Measured properties

formula	unit cell (experimental)
CuH8C6N2Cl2 (C2/m, 93 K)	10.7 Å³ per atom
Ce2O3 (P-3m1, powder, trigonal A-type sesquioxide, 300 K)	a = 3.89 Å, c = 6.06 Å
Al9Ir2 (P21/c)	16.2 Å³ per atom
Fe0.25Co0.75Ga3 (P42/mnm)	a = 6.25 Å, c = 6.46 Å